Reported measurements

compound & method & formation enthalpy [kJ/mol] \\
\hline
K2S3 (Cmc21, at 298 K, from a table of recommended values) & experiment & -467 \\
ZnS (F-43m, 298 K) & experiment & -206 \\
Ag8GeS6 (Pna21, powder, 298 K) & experiment & -287.9 \\
Ba(BrO3)2 (C2/c) & experiment & -752.7 \\
CaMoO4 (I41/a, 298.15 K) & experiment & -1545 \\
LiSi (I41/a, powder, 298 K) & experiment & -36.61 \\
CsI (Pm-3m, 298.15 K) & experiment & -346.6 \\
Cu3Se2 (P-421m, powder, 298.15 K) & experiment & -94.6 \\